Y4O4Se2.83 is known to have a bandgap of approximately 1.28 eV. It takes around 2.78 eV to lift an electron across the bandgap of Cd2BiVO6. The bandgap of NaInO2 is about 3.9 eV. It takes about 2.7 eV to lift an electron across the bandgap of YVSe2O8. Yb2O3 is a wide-gap material. Its bandgap is 4.9 eV. Ca2V2O7 has a bandgap of 2.67 eV. CuSeO3 possesses a bandgap of 3.9 eV. The bandgap of SnB2O3F2 is about 5.1 eV. Eu2SiO4 is known to have a bandgap of 2.5 eV. Consider CrO3, which has a bandgap of 2.0 eV.